{"formula": "Sr2MnSi2O7 (P-421m, at 1.7 K, by neutron diffraction, on a powder)", "source": "measured", "direction of the moments": "in the basal plane"}
{"formula": "NdFe3(BO3)4 (R32, turning in a long helix at lower temperatures, at 20 K, by spherical neutron polarimetry, on a single crystal)", "source": "measured", "direction of the moments": "in the basal plane"}
{"formula": "CeRhSi3 (I4mm, by neutron diffraction)", "source": "measured", "direction of the moments": "in the basal plane"}
{"formula": "TmMn6Sn6 (P6/mmm, by magnetisation measurements, on a single crystal)", "source": "measured", "direction of the moments": "in the basal plane"}
{"formula": "As2PdU (P4/nmm, at 8.7 K, by neutron diffraction)", "source": "measured", "direction of the moments": "along c"}
{"formula": "CrN (Fm-3m, in the orthorhombic phase below the Néel point, by neutron diffraction)", "source": "measured", "direction of the moments": "along a face diagonal of the cubic cell"}
{"formula": "CeMnSi (P4/nmm, of the Mn moments, for Mn)", "source": "measured", "direction of the moments": "in the basal plane"}
{"formula": "PrSiRu (P4/nmm, of the Pr moments, by neutron diffraction, for Pr)", "source": "measured", "direction of the moments": "along c"}